For ScTc2, the band gap is zero.

For ScNiSb, E_g = 0.38 eV.